The band gap of Tl2SnS3 is 1.44 eV. The accepted value for the band gap of Na2Ga2SnS6 is 2.29 eV. Cu2MgSnS4 is a semiconductor with a band gap of approximately 1.6 eV. For BaSn(PO4)2, $E_g$ = 3.65 eV. Y2Rh3Sn5 has a band gap of 0 eV. It is a metal. Cs2Sn0.5Ti0.5Br6 has a 1.82 eV band gap.